The energy gap is 2.17 eV for K2TeBr6, 0.4 eV for Hg2GeTe4, 1.2 eV for CuTe2Br, 2.95 eV for Na2Te3Mo3O16, 0.73 eV for AgTe, 0.09 eV for Sb2Se1.5Te1.5, 1.8 eV for YbTe, 0.62 eV for BiTeBr, 0.17 eV for Tl2GeTe5 and 3.3 eV for Rb2Te.